{"formula": "Fe3Si (Fm-3m, the larger of two, with eight Fe neighbours, for Fe)", "source": "lab-measured", "ordered moment [μB]": 2.2}
{"formula": "NaMnFeF6 (P321, powder, for Mn, 2 K)", "source": "lab-measured", "ordered moment [μB]": 4.7}
{"formula": "CaMnGe2O6 (C2/c, powder, for Mn, 1.4 K)", "source": "lab-measured", "ordered moment [μB]": 4.44}
{"formula": "LiMnO2 (Pmmn, powder, for Mn, 11 K)", "source": "lab-measured", "ordered moment [μB]": 3.69}
{"formula": "SrMnBi2 (I4/mmm, for Mn, 10 K)", "source": "lab-measured", "ordered moment [μB]": 3.75}
{"formula": "ScFeGe (P-62m, hexagonal Fe2P-type, for Fe, 4 K)", "source": "lab-measured", "ordered moment [μB]": 0.53}
{"formula": "CeCuGe (P63/mmc, powder, for Ce, 1.5 K)", "source": "lab-measured", "ordered moment [μB]": 1.11}
{"formula": "SrRuO3 (Pnma, at a low temperature, by neutron diffraction, on a powder, for Ru)", "source": "lab-measured", "ordered moment [μB]": 1.4}
{"formula": "Al(FeB)2 (Cmmm, at 8 K, by neutron diffraction, on a powder, for Fe)", "source": "lab-measured", "ordered moment [μB]": 1.3}
{"formula": "Sb1.969Cr0.031Te3 (R-3m, doped, tetradymite, for Cr, 2 K)", "source": "lab-measured", "ordered moment [μB]": 3.5}
{"formula": "GdCo2 (Fd-3m, for Co)", "source": "lab-measured", "ordered moment [μB]": 1}
{"formula": "NdTiGe (P4/nmm, powder, for Nd, 2 K)", "source": "lab-measured", "ordered moment [μB]": 2.6}